Researchers measured Ba3Dy2O5Cl2 (I4/mmm, 200 K) and found that its unit cell is a = 4.409 Å, c = 24.741 Å. Researchers measured Eu6Sb6S17 (P212121, 193 K) and found that its unit cell is a = 8.236 Å, b = 15.237 Å, c = 22.724 Å, 24.58 Å³ per atom. Researchers measured BaB12H12O6 (Cmcm) and found that its unit cell is a = 11.893 Å, b = 9.192 Å, c = 14.035 Å, 12.37 Å³ per atom. Researchers measured Zn0.9508Cd0.0492S (F-43m, 298 K) and found that its unit cell is a = 5.43 Å. When La3GaS5O (Pnma) is measured, the unit cell is a = 10.78 Å, b = 4.03 Å, c = 19.95 Å, 21.67 Å³ per atom. When Ca2SiO4 (P21/c) is measured, the unit cell is 12.37 Å³ per atom. Researchers measured SrAg5 (P6/mmm) and found that its unit cell is a = 5.675 Å, c = 4.619 Å, 21.47 Å³ per atom. Researchers measured EuH3CSO7 (P41, 296 K) and found that its unit cell is a = 6.913 Å, c = 11.596 Å, 10.66 Å³ per atom. Researchers measured CeCuSi (P63/mmc, polycrystal) and found that its unit cell is a = 4.238 Å, c = 7.988 Å. When Cu2MnSiS4 (Pmn21, 295 K) is measured, the unit cell is b = 6.44 Å, c = 6.188 Å. Researchers measured NbCrGa (P63/mmc) and found that its unit cell is c = 8.224 Å. Researchers measured MgIn2O4 (Fd-3m) and found that its unit cell is a = 8.81 Å.